CuGa0.95In0.05Se2 exhibits an energy gap of 1.65 eV.

The energy gap is 3.26 eV in Zn3GaInS6, against 0.61 eV in InAs0.76P0.24.

It takes 2.92 eV to lift an electron across the energy gap of CsInSnS4.

Ga0.877In0.123As0.112Sb0.888 (E_g = 0.58 eV) is a semiconductor.

Take the energy gap of indium sesquioxide to be 2.8 eV.

Another example is yttrium indium oxide, with an energy gap of 3.8 eV.

InAs0.66P0.34 (E_g = 0.7 eV) is a semiconductor.

How wide is the energy gap in Na3In2P3? It's 1.27 eV.

V3In is a metallic conductor, and has no energy gap.